Take the band gap of Ag6Ge10P12 to be about 0.76 eV. AgMg3 is metallic, so its band gap is 0 eV. The band gap of ZnCu1.6Ag0.4SnSe4 is approximately 0.95 eV. KAgTeS3 exhibits a band gap of about 2.4 eV.